Experiment gives NaBr (Fm-3m, 4.2 K) a bulk modulus of 22.6 GPa. Experiment gives Al (Fm-3m, face-centred cubic) a bulk modulus of 76.9 GPa. Experiment gives Rb2AgBr3 (Pnma, 293 K) a bulk modulus of 17.5 GPa. Experiment gives SrRuO3 (Pnma, polycrystal, 97% dense) a bulk modulus of 171.7 GPa. Experiment gives Ga2S3 (Cc, powder) a bulk modulus of 47 GPa. Experiments find that InSe (R3m, 3-layer polytype) has a bulk modulus of 24 GPa. Experiments find that Fe1.087Te (P4/nmm) has a bulk modulus of 36 GPa. Experiment gives LiH (Fm-3m) a bulk modulus of 32.35 GPa. Experiments find that NbO2F (Pm-3m) has a bulk modulus of 24.8 GPa. Experiment gives Mn3V2O8 (Cmce) a bulk modulus of 116 GPa. Experiments find that Zr (P63/mmc, hcp (alpha), 300 K) has a bulk modulus of 92 GPa. Experiment gives CrN (Pnma) a bulk modulus of 243 GPa.